Band gap
- LaRu3Si2: 0 eV
- SnS1.74Se0.26: 1.92 eV
- Tl4Sn5S12: 1.51 eV
- Cs2Hg3S4: 2.81 eV
- Na2ZnSnS4: 3.1 eV
- KBi3S5: 1.26 eV